| Compound | $E_g$ (eV) |
|---|---|
| Bi2Te1.5S1.5 | 0.2 |
| Zn0.05Cd0.95S | 2.48 |
| arsenic monosulfide (As4S4) | 2.5 |
| copper disulfide (CuS2) | 0 |
| PrSF | 2.6 |
| holmium(III) sulfide (Ho2S3) | 2.58 |